The valence and conduction bands of Cs4MnSb2Cl12 are separated by approximately 2.98 eV. Another example is Mn(BiTe2)2, with a band gap of about 0.17 eV. Pr0.5Sr0.5MnO3's band gap is approximately 0.3 eV. The valence and conduction bands of Mn2Ga2S5 are separated by about 1.58 eV. With a band gap of 1.0 eV, MnSb2S4 is a semiconductor. Another example is MnC2(SN)2, with a band gap of around 4.2 eV.